composition, source, value [eV/atom]
"Cu (Fm-3m, 1350 K): Mixing enthalpy of disordered fcc Cu with 40 at.% Pd at 1350 K, per atom of alloy, relative to pure solid Cu and Pd (negative is exothermic)", measured, -0.11365